Band gap
- LuVO4: 3.8 eV
- V3Sn: 0 eV
- BaTa2V2O11: 2.36 eV
- YbV2BiO8: 2.6 eV